For CsSnCl2.7Br0.3, E_g = 2.71 eV.

Ga4SnS7 has a wider forbidden gap (3.1 eV) than Tl2Sn2S5 (1.17 eV).

The valence and conduction bands of ZnSnP2 (chalcopyrite) are separated by about 1.66 eV.

LuPd2Sn is a metal, with no forbidden gap.

Bi2Sn2O7 is known to have a forbidden gap of 2.75 eV.

For GeSnS3, the forbidden gap is approximately 2.23 eV.

For SrNiSn3, the forbidden gap is zero.

Take the forbidden gap of SnS1.6Se0.4 to be approximately 1.9 eV.

The accepted value for the forbidden gap of SiSn2S4 is 2.0 eV.